The gap is 0 eV for InNi3, 2.0 eV for SnIn4S8, 0.71 eV for CuInSnSe4 and 2.81 eV for Zn3In2S6.